TiO₂ (rutile)
Band gap: 3.0 eV

CaO
Band gap: 7.0 eV

AgInO₂
Band gap: 1.92 eV

ScVO₄
Band gap: 3.49 eV

V₅O₉
Band gap: 0.2 eV

La(OH)SO₄
Band gap: 5.18 eV

CaGdAlO₄
Band gap: 4.5 eV

Ag₂Ta₄O₁₁
Band gap: 3.9 eV

NaRhO₂
Band gap: 1.8 eV

La₂TeO₆
Band gap: 4.3 eV